Forbidden gap
- LuI3: 4.2 eV
- LuGa3: 0 eV
- LuOs3B2: 0 eV
- Cd(LuS2)2: 2.5 eV